Experimental results

Sb0.6Bi0.4SI (Pnma, 300 K) | measured | unit cell a = 8.53 Å, b = 4.12 Å, c = 10.22 Å